- CoPt3 (Pm-3m): Curie temperature of fully chemically ordered (L1_2) CoPt3, below which it is ferromagnetic: value (experimental) 273 K
- CrSBr (Pmmn, film, 2 layers): Neel temperature (ferromagnetic layers coupled antiferromagnetically) of a two-layer (001) sheet of CrSBr; the bulk value is 132 K: value (experimental) 140 K
- FeSi (P213, polycrystal): Curie temperature of the very weak ferromagnetic order found when 10% of the Fe in FeSi is replaced by Ru (Fe0.9Ru0.1Si): value (experimental) 14 K
- Pt (Fm-3m): Spin-glass freezing temperature (low-field susceptibility maximum) of disordered fcc Pt with 5.4 at.% Mn: value (experimental) 7 K
- Cr2CoO4 (Fd-3m, nanostructure): Ferrimagnetic Curie temperature of cubic CoCr2O4 nanoparticles with 25% of the Co replaced by Cu (the temperature itself, not a shift): value (experimental) 99 K
- Mn2AlB2 (Cmmm, powder): Approximate temperature below which the long (stacking) axis b expands on cooling, down to about 200 K; the authors attribute the expansion to magnetostriction from antiferromagnetic order: value (experimental) 390 K
- Cr2HgSe4 (Fd-3m): Ferromagnetic Curie temperature of a HgCr2Se4 single crystal with 2% Au in place of Hg (higher than the 110 K of undoped crystals in the same study): value (experimental) 121 K
- Te2Mo (P21/m): Temperature of the first-order stacking transition from monoclinic 1T' (stable above) to orthorhombic Td (stable below) on cooling, with all the Mo of MoTe2 replaced by W, that is in WTe2 (249 K without W): value (experimental) 613 K